Values from experiment

By experiment, one obtains for La2W2O9 (P-1, 293 K) a unit cell of 13.4 Å³ per atom.

Measurements on PuPb3 (Pm-3m) yield a unit cell of a = 4.81 Å, 27.8 Å³ per atom.

By experiment, one obtains for Lu8CoIn3 (P63mc, powder) a unit cell of a = 10.12 Å, c = 6.8 Å.

Measurements on Pd0.93Te0.74Sn0.32 (P63/mmc) yield a unit cell of a = 4.08 Å, c = 5.59 Å.

By experiment, one obtains for C15H15N3O2 (P-1, 120 K) a unit cell of a = 8.25 Å, b = 8.51 Å, c = 11.23 Å.

Measurements on Ti3AlC2 (P63/mmc, powder) yield a unit cell of a = 3.06 Å, c = 18.66 Å.

By experiment, one obtains for Fe0.965Pd4.035 (Fm-3m) a unit cell of a = 3.86 Å.

Measurements on KMnAg3(CN)6 (P312, 100 K) yield a unit cell of a = 6.82 Å, c = 8.24 Å.

By experiment, one obtains for Pd1.5Mn0.5Si (P-62m) a unit cell of a = 6.49 Å, c = 3.47 Å.

By experiment, one obtains for Ba2SrIrO6 (R-3m, 298 K) a unit cell of a = 6.07 Å, c = 14.7 Å, 15.6 Å³ per atom.

Measurements on ZnS0.2Se0.8 (F-43m) yield a unit cell of a = 5.63 Å.

Measurements on SrSnAu (Pnma) yield a unit cell of a = 23.41 Å, b = 4.82 Å, c = 8.27 Å, 25.9 Å³ per atom.

By experiment, one obtains for K7SrLu2B15O30 (R32, 296 K) a unit cell of a = 13.02 Å, c = 15.3 Å, 13.6 Å³ per atom.

Measurements on RbLiBr2 (Cmcm) yield a unit cell of a = 4.36 Å, b = 15.12 Å, c = 7.65 Å.

Measurements on ZrO2 (P21/c, powder) yield a unit cell of a = 5.15 Å, b = 5.21 Å, c = 5.32 Å.

Measurements on LaPt (Cmcm) yield a unit cell of a = 3.97 Å, b = 11.04 Å, c = 4.56 Å.

Measurements on Nd3Ni13B2 (P6/mmm) yield a unit cell of a = 5 Å, c = 10.9 Å, 13.1 Å³ per atom.

By experiment, one obtains for C16H8Cl2N2O2 (P21/c, 100 K) a unit cell of b = 4.54 Å.

Measurements on SrCu2O2 (I41/amd) yield a unit cell of a = 5.48 Å, c = 9.82 Å.

Measurements on Sn0.939Pd1.848Au0.213 (Pnma) yield a unit cell of a = 5.57 Å, b = 4.47 Å, c = 8.08 Å.

Measurements on Ti2.96Al0.98Si0.06 (P63/mmc) yield a unit cell of a = 5.77 Å, c = 4.65 Å.

By experiment, one obtains for Ce10Ga5Br4 (I4/mcm, 293 K) a unit cell of a = 8.09 Å, c = 32.13 Å, 27.7 Å³ per atom.

By experiment, one obtains for Li3TaO4 (Fm-3m, 295 K) a unit cell of a = 4.22 Å.

By experiment, one obtains for Sc3Ga6Fe2 (Pnma) a unit cell of a = 8.08 Å, b = 8.43 Å, c = 10.46 Å, 16.2 Å³ per atom.